Table 6. Band gap of some solids
Material	$E_g$ (eV)
SnS	1.08
PdS₂	0.7
NiC₂(SN)₂	2.5
BaS	3.8